YNi₅ is a metal (E_g = 0 eV).

Diyttrium trisulfide is a semiconductor with a band gap of 2.58 eV.

CFe₂Si₂Y₂ is a metallic conductor, and has no band gap.

Yttrium oxysulphide has a 4.7 eV band gap.